The conduction band of Rb2LiVO4 lies approximately 3.8 eV above its valence band.

E_g(CsVO3) = 3.1 eV.

How wide is the energy gap in DyVO4? It's around 3.72 eV.

Li3VO4 is a wide-gap material with an energy gap of about 3.87 eV.

VH0.5 has no energy gap: it is a metal.

How wide is the energy gap in TmV2BiO8? It's around 2.61 eV.